Cesium silver antimony bromide exhibits a band gap of around 1.64 eV. For potassium bromide, Eg = 7.4 eV. BiBr0.5I0.5 and cadmium bromide (CdBr2) have band gaps of 0.1 and 4.5 eV, respectively. Potassium hexabromotellurate (K2TeBr6) has a wider band gap (2.17 eV) than CsSnBr2Cl (2.1 eV). The band gap of CdSnSBr2 (2.72 eV) is narrower than that of lanthanum oxide bromide (LaOBr) (5.35 eV). Hg3Se2Br2 has a band gap of 2.22 eV. Pb3Se2Br2 has a band gap of 1.48 eV.